Yb2S3
Band-gap energy: 2.38 eV

YbB6
Band-gap energy: 0.3 eV

YbNi2Ge2
Band-gap energy: 0 eV

YbVO4
Band-gap energy: 3.79 eV